How wide is the energy gap in BaZr0.9999Bi0.0001O3? It's 4.9 eV.

The energy gap of Ti0.25Zr0.75 is 0 eV, as it is metallic.

Zr3Ir is a metallic conductor, and has no energy gap.

ZrNb6 is metallic, so its energy gap is 0 eV.

E_g(ZrTiO4) = 3.65 eV.

OV3Zr3 has an energy gap of 0 eV. It is a metal.

The accepted value for the energy gap of ZrSSe is 1.46 eV.

What is the energy gap of RhZr2? It has none, as it is a metal.

Zr3Al2 has an energy gap of 0 eV. It is a metal.

The energy gap of ZrSi2 is 0 eV, as it is metallic.